Bandgap
- BaGa2GeS6: 3.26 eV
- Cu2ZnSn0.5Ge0.5S4: 1.94 eV
- TlInGe2Se6: 2.38 eV
- Mg2Ge0.8Si0.2: 0.71 eV
- Cs2MgGe3Se8: 2.04 eV
- BaHgGeSe4: 2.49 eV
- Ba3Ge2O4Te3: 2.08 eV
- GeS0.15Se0.85: 1.21 eV
- CsSmGeSe4: 2.2 eV
- Ge2SeS: 1.28 eV